Experimental results

- NaV2O5 (Pmmn, along b, 300 K): static permittivity (measured) 15.8
- CaF2 (Fm-3m, at 300 K, by the method of substitution, on single crystals): static permittivity (measured) 6.8